Experimental results

Measurements on CsCuO2 (Cmcm) yield a unit cell of a = 5.22 Å, b = 12.19 Å, c = 5.43 Å, 21.59 Å³ per atom. Measurements on Sr2FeO3F (P4/nmm, 293 K) yield a unit cell of a = 3.864 Å, c = 13.168 Å, 14.05 Å³ per atom. By experiment, one obtains for Sr0.28Ca0.72Co2Ge2 (I4/mmm) a unit cell of a = 4.014 Å, c = 10.385 Å. By experiment, one obtains for Cr2CuS4 (Fd-3m) a unit cell of a = 9.814 Å, 16.88 Å³ per atom. By experiment, one obtains for H14PtC6I2N2O2 (P212121, 100 K) a unit cell of a = 9.005 Å, b = 9.084 Å, c = 16.548 Å, 12.53 Å³ per atom. Measurements on LiAg2Sn (Fm-3m, 293 K) yield a unit cell of a = 6.592 Å, 17.90 Å³ per atom. Measurements on K4Ti3Te9 (P21/c) yield a unit cell of 33.34 Å³ per atom. By experiment, one obtains for H5C6IO (P212121, 208 K) a unit cell of a = 4.629 Å, b = 9.534 Å, c = 14.913 Å, 12.66 Å³ per atom. Measurements on NaSrCo2F7 (Fd-3m, 100 K) yield a unit cell of a = 10.545 Å. Measurements on C4H9N (P21/c, 135 K) yield a unit cell of a = 8.661 Å, b = 5.208 Å, c = 10.672 Å. Measurements on Rb2NaNiF6 (Fm-3m, powder) yield a unit cell of a = 8.37 Å. Measurements on ZrMo2 (Fd-3m) yield a unit cell of a = 7.61 Å, 18.36 Å³ per atom.